| Compound | Eg (eV) |
|---|---|
| AgLaSiS4 (P21/c) | 3.33 |
| KSnAsS5 | 2.11 |
| Cu3ScS3 | 1.86 |
| Co9S8 | 0 |